For V2Zn3O8, the band gap is about 2.96 eV. K2V3O8's band gap is approximately 0.5 eV. Consider LuGG, which has a band gap of 5.53 eV. Tl2Mn2O7 has a 1.6 eV band gap. Cerium orthoniobate (E_g = 3.25 eV) is a wide-gap material. Strontium pyrovanadate (Sr2V2O7) possesses a band gap of 2.97 eV. Another example is Ta0.5Hf0.5N0.5O1.5, with a band gap of around 2.27 eV. Consider rubidium molybdenyl iodate, which has a band gap of approximately 3.1 eV. CsNdTa2O7 has a wider band gap (4.4 eV) than lithium nickel oxide (0.4 eV).